Ba2Hf0.96Zr1.04S6 has a gap of around 1.92 eV. BaZr0.84Fe0.16O3 is a semiconductor. Its gap is about 3.0 eV. Li2BaSiSe4 is a semiconductor whose gap is 2.47 eV. Eg(BaFe2S3) = 0.16 eV. BaMg3SiN4 and BaB2O4 have gaps of 4.0 and 6.2 eV, respectively.